It takes around 1.95 eV to lift an electron across the band gap of BaGa₂SnSe₆. For TiGa₃, the band gap is zero. For ThGa₄Co, the band gap is zero. Ga₄Fe₃ is a metal, with no band gap. Ga1.04In0.96P2 is known to have a band gap of about 1.9 eV. Li0.5Ag0.5GaSe2 has a 2.2 eV band gap. GaAs0.2Sb0.8 has a band gap of 0.68 eV. TlGaSe₂ exhibits a band gap of 1.93 eV. Consider Cu0.735Ga0.71Ge0.285S2, which has a band gap of 2.11 eV. GaP exhibits a band gap of approximately 2.26 eV.